| formula | unit cell, measured |
|---|---|
| In2PO5 (P-1) | 12.28 Å³ per atom |
| PdF2 (P42/mnm) | a = 4.956 Å, c = 3.389 Å, 13.87 Å³ per atom |